Energy gap
- Tl₄PbSe₃: 0.34 eV
- Hg₃AsSe₄I: 2.13 eV